Cs2SnAs2Se9 has a band gap of about 1.45 eV.

The band gap of Cs2PbI2Cl2 (3.04 eV) is narrower than that of CsIn0.33W1.67O6 (3.5 eV).

What is the band gap of CsBiC4? It has none, as it is a metal.